GeFe₂O₄ is a semiconductor whose bandgap is around 2.3 eV.

PdCrO₂ is metallic, so its bandgap is 0 eV.